Bandgap
- Cu(NCS)₂: 1.3 eV
- CsCu₅S₃: 1.41 eV
- Rb₂TiCu₂S₄: 2.19 eV
- K₂Cu₂Sn₂Se₆: 1.04 eV
- Cu1.95Zn1.00Ge0.37Si0.64Se4: 1.78 eV
- Cu₂CdGeS₄: 2.05 eV
- Cu2.03Zn1.04Ge0.66Si0.31Se4: 1.47 eV
- Cu₃Al₂: 0 eV
- CuTeCl: 1.4 eV
- Cu₃LuS₃: 1.5 eV